Y3GaO6 has a 5.49 eV bandgap. With a bandgap of 2.45 eV, YH3 is a semiconductor.